Experimental results

composition	value (experimental) [meV/K]
HfS0.8Se1.2 (P-3m1): temperature coefficient of the band gap, 140-300 K	-0.49